Reported measurements

InBP2H5NO9 (P-1, 293 K) | measured | unit cell 9.77 Å³ per atom